{"formula": "Mn0.53Fe0.47CO3 (R-3c, 296 K)", "source": "experimental", "highest zone-centre phonon [cm⁻¹]": 1426}
{"formula": "ZnS (F-43m, at 16 K, by Raman scattering)", "source": "experimental", "highest zone-centre phonon [cm⁻¹]": 278}